Eg(Cs2CdSn3Se8) = 2.16 eV. PrLuSe3 is a semiconductor whose forbidden gap is around 1.56 eV. The forbidden gap of Cu3SbSe3 (0.95 eV) is narrower than that of Cs2ZnGe3Se8 (2.31 eV). Ga2.5As1.5Se1.5 possesses a forbidden gap of around 1.6 eV. With a forbidden gap of 1.58 eV, RbAgSe4 is a semiconductor. Another example is In4SnSe4, with a forbidden gap of 1.6 eV. For BiPdSe, the forbidden gap is zero. Take the forbidden gap of Ga2SeTe2 to be 1.27 eV. Cu2GeS1.2Se1.8 is characterized by a forbidden gap of about 1.26 eV.